{"formula": "GeTe (R3m, film, 2 K): Average magnetic moment per Fe atom, from the saturation magnetisation at 2 K, in ferromagnetic rhombohedral GeTe with 2% of the Ge replaced by Fe (Ge0.98Fe0.02Te); the magnetisation is lower at higher Fe contents", "source": "lab-measured", "value [muB per Fe atom]": 4.4}
{"formula": "Fe (Fm-3m, film, (100) face, 110 K): Spin moment per Fe atom of fcc Fe(001) films up to 4 monolayers thick on ferromagnetic Co(100) at 110 K, where the whole film is ferromagnetic and high-spin; the average falls to 1.1 muB at 5 to 10 monolayers", "source": "lab-measured", "value [muB per Fe atom]": 3}
{"formula": "Fe (Fm-3m, film, (100) face): Effective spin moment per Fe atom at room temperature of uncapped fcc Fe(001) films thinner than 2 monolayers on Co/Cu(001); it falls with thickness, to about 2.2 muB at 2 to 3 monolayers and 0.7 muB at 4.5 to 8", "source": "lab-measured", "value [muB per Fe atom]": 2.5}
{"formula": "Cr (Im-3m): Average magnetic moment of an Fe atom in bcc Cr with 12 and 14 at.% Fe, from polarized diffuse neutron scattering", "source": "lab-measured", "value [muB per Fe atom]": 2}
{"formula": "InAs (F-43m, film, 20 K): Average spin magnetic moment per Fe atom at 20 K in a 5 T field (not fully saturated), with 10% of In replaced by Fe", "source": "lab-measured", "value [muB per Fe atom]": 2.8}
{"formula": "FePt (P4/mmm, film, (001) face): Low-temperature Fe 3d moment (spin plus orbital) per Fe atom in ultrathin L10 FePt(001) films, down to a single Fe plane, sandwiched between Pt layers (not bare): lower end of the reported range of 2.6 to 2.7 muB, close to the bulk value of 2.8 muB, so thinning barely changes the moment", "source": "lab-measured", "value [muB per Fe atom]": 2.6}